Consider Cu3TaS4, which has a forbidden gap of about 2.75 eV.

SrMnGe2O6 ($E_g$ = 3.39 eV) is a wide-gap material.

Consider BaSrTa2(NO2)2, which has a forbidden gap of around 1.95 eV.

It takes 2.88 eV to lift an electron across the forbidden gap of SrTb2S4.

The forbidden gap in Sr2V2Se3O13 amounts to approximately 2.96 eV.

Sr2WO5 is known to have a forbidden gap of 4.0 eV.

$E_g$(SrZnSnS4) = 2.83 eV.

Consider Ba0.4Sr0.6Nb2O6, which has a forbidden gap of around 3.35 eV.

$E_g$(Sr2Ta2O7) = 4.6 eV.

It takes approximately 4.4 eV to lift an electron across the forbidden gap of SrTa2O6 (orthorhombic).